According to lab measurements, EuCo2Si2 (I4/mmm, powder, 300 K) has a unit cell of a = 3.922 Å, c = 9.836 Å.
According to lab measurements, Dy2Tl (P63/mmc) has a unit cell of a = 5.301 Å, c = 6.652 Å, 26.98 Å³ per atom.